CF0.5 (E_g = 2.2 eV) is a semiconductor. The band gap in ThNF amounts to 3.0 eV. LiF is an insulator. Its band gap is 13.7 eV. What is the band gap of K₂SiF₆? It is around 9.6 eV.